- ZrN (Fm-3m): Solubility limit of boron in rock-salt ZrN, given as the largest amount of ZrB2 that dissolves in the nitride in hot-pressed ZrN-ZrB2 alloys (a phase boundary, not an energy; temperature and boron site not stated): value (experimental) 5 mol% ZrB2